LaZnPO
Band gap: 1.5 eV

Ag1.5Cu1.5PS4
Band gap: 2.37 eV

AsP
Band gap: 0.23 eV

ScV0.6P0.4O4
Band gap: 3.2 eV